Laboratory data

- GaP (F-43m): Ga fraction x in In(1-x)Ga(x)P below which the room-temperature band gap changes from indirect, as in GaP, to direct (28.2% of the Ga replaced by In), from the crossing of fits to measured absorption edges: value (measured) 0.718 Ga fraction x
- GaP (F-43m, 300 K): Ga fraction x in In(1-x)Ga(x)P below which the band gap at 300 K changes from indirect, as in GaP, to direct (26% of the Ga replaced by In): value (measured) 0.74 Ga fraction x